RbPAuSe₃ exhibits a band gap of around 1.95 eV. For CsCuPSe₃, the band gap is approximately 2.44 eV.